What is the band gap of SrIr2? It has none, as it is a metal.

What is the band gap of Ba3Ir4Ge16? It has none, as it is a metal.

The band gap of In2Te3 (1.0 eV) is narrower than that of AgIn5Se8 (1.1 eV).

The conduction band of Tl2InGaTe4 lies 0.88 eV above its valence band.

Ba4In8Sb16 possesses a band gap of 0.1 eV.